It takes around 1.6 eV to lift an electron across the band gap of Sn2SbS1.8Se0.2I3.

For RuSbTe, the band gap is about 0.5 eV.

How wide is the band gap in Ca2Sb2O7? It's 4.02 eV.

GaAs0.2Sb0.8 has a 0.68 eV band gap.